Laboratory data

formula, source, value [per GPa]
"Ti3GeC2 (P63/mmc, powder, along c): Initial slope of the relative lattice constant c/c0 with quasi-hydrostatic pressure (not biaxial strain): linear term of a quadratic fit over 0-51 GPa at room temperature; negative means c shrinks under compression", experimental, -0.0016